Ba₃Y₄O₉
Band gap: 5.59 eV

Y₃Os₄Ge₁₃
Band gap: 0 eV

YTiO₃
Band gap: 1.0 eV

Pb₃Yb
Band gap: 0 eV

YbNbO₄
Band gap: 4.9 eV

YbAl₂
Band gap: 0 eV

YbC₆
Band gap: 0 eV

YbMo₆Se₈
Band gap: 0 eV

Yb₂O₃
Band gap: 4.9 eV

YbB₆
Band gap: 0.3 eV